Ba5Nb4O15
Band gap: 3.8 eV

ScV0.4P0.6O4
Band gap: 3.61 eV

europia (Eu2O3)
Band gap: 4.3 eV

zirconium(IV) oxide
Band gap: 5.8 eV

lithium indate (LiInO2)
Band gap: 4.0 eV

LaTa3O9
Band gap: 3.87 eV

copper pyrovanadate
Band gap: 2.2 eV

BT2
Band gap: 3.4 eV

C8H22N2O20
Band gap: 4.01 eV

Ca3Mn2O7
Band gap: 1.29 eV